Gap
- EuFe₂P₂: 0 eV
- EuCu₃Fe₄O₁₂: 0.12 eV